Cu0.75Ag0.2InTe2
Forbidden gap: 0.93 eV

Li2TiTeO6
Forbidden gap: 3.67 eV